| Crystal | Band-gap energy (eV) |
|---|---|
| sodium tetratungstate | 3.1 |
| cobalt gallate (CoGa₂O₄) | 3.55 |
| lithium ruthenate | 0.11 |
| SrSi₂O₂N₂ | 5.88 |
| lanthanum gallium oxide (LaGaO₃) | 4.4 |
| gallium(III) phosphate | 7.1 |
| C₄H₈N₂O₃ | 4.95 |
| LaBiFe₂O₆ | 2.17 |
| Hg₂Nb₂O₇ | 1.8 |
| osmium tetraphosphide (OsP₄) | 0.4 |